Ca₂SnO₄ is an insulator. Its band gap is 5.05 eV.

For Ge0.914Sn0.086, the band gap is around 0.59 eV.

It takes approximately 3.88 eV to lift an electron across the band gap of Na₃Sn₂ClF₆.

It takes around 2.8 eV to lift an electron across the band gap of CsSnCl₃.